CuWO₄
Band gap: 2.3 eV

BiYWO₆
Band gap: 2.71 eV

CsZn0.25W1.75O6
Band gap: 3.5 eV

Bi₂W₂O₉
Band gap: 3.0 eV